K2Na2Sn3S8 is a semiconductor whose band gap is approximately 2.38 eV.

$E_g$(K0.8Ti1.73Li0.27O4) = 3.79 eV.

Potassium iodide (KI) has a wider band gap (6.2 eV) than KAl0.33Te1.67O6 (2.05 eV).